La3Ni4P4O2 is a metallic conductor, and has no energy gap. LaMg3 is a metallic conductor, and has no energy gap. Ir3La has no energy gap: it is a metal. Cs2NaLa0.995Ce0.005Br6 is an insulator. Its energy gap is approximately 5.95 eV.